For Rb₂CuCl₂Br₂, $E_g$ = 1.88 eV. The valence and conduction bands of cadmium chloride (CdCl₂) are separated by 6.4 eV. $E_g$(Hg₂Cl₂) = 3.5 eV. The band gap of common salt is 8.7 eV. The band gap of BiSbYO₄Cl is 2.35 eV. For CeIrSi₃, the band gap is zero. KCeSe₄ possesses a band gap of 1.59 eV. The band gap of dicerium tricarbide is 0 eV, as it is metallic. CeTiGe is a metal ($E_g$ = 0 eV). Cerium metal is a metal ($E_g$ = 0 eV).